| composition | elastic constant C14 [GPa], experimental |
|---|---|
| SiO2 (P3221, 296 K) | -18 |